Gap
- Rb2Hg3Sn2S8: 2.4 eV
- Rb2Ba(MoO4)2: 4.4 eV
- RbAu(IO3)4: 2.5 eV
- HfRe2: 0 eV
- Re2Sc: 0 eV
- MoRe: 0 eV
- W3Re: 0 eV
- Mo3Re: 0 eV
- Zr5Re24: 0 eV
- ZnRh2O4: 2.2 eV